## WSe2 (P63/mmc): Pressure slope of the in-plane E2g^1 Raman mode (248.4 cm-1 at ambient pressure) of bulk 2H-WSe2 at room temperature, from a roughly linear trend over the low-pressure 2Hc phase (transition begins at 28.5 GPa); positive means the frequency rises under compression
Lab-measured results
value: 0.72 cm-1/GPa

## CdCr2O4 (Fd-3m, cubic normal spinel, 300 K): T1u IR phonon mode (2), second-highest TO mode, initial linear coefficient
Lab-measured results
value: 3.75 cm-1/GPa

## MgTiO3 (R-3, powder, 295 K): Pressure slope of the Raman mode at 327 cm-1 (TiO6 translation, assigned Ag by the authors), linear fit from 0 to 12 GPa; positive means the frequency rises on compression
Lab-measured results
value: 2.233 cm-1/GPa

## AlN (P63mc, wurtzite, 300 K): E2(low), uniaxial compression along c (-b~)
Lab-measured results
value: 0.75 cm-1/GPa

## Al2O3 (R-3c, powder): Pressure slope of the Eg Raman mode at 576.4 cm-1 in corundum; positive means the frequency rises under hydrostatic compression
Lab-measured results
value: 2.76 cm-1/GPa

## C10H8 (P21/c, 295 K): Pressure coefficient dν/dP of the intramolecular Raman band at 1524.6 cm-1 (ambient); positive = stiffens under hydrostatic pressure
Lab-measured results
value: 8.7 cm-1/GPa

## AlN (P63mc, wurtzite): E2(high) linear coefficient, earlier experiment
Lab-measured results
value: 4.99 cm-1/GPa

## Te2Mo (P63/mmc): Pressure slope of the out-of-plane A1g Raman mode (about 174 cm-1 at ambient pressure) of bulk 2H-MoTe2, linear fit between about 6 and 16.5 GPa, not the initial slope; positive means the mode stiffens under compression
Lab-measured results
value: 2.2 cm-1/GPa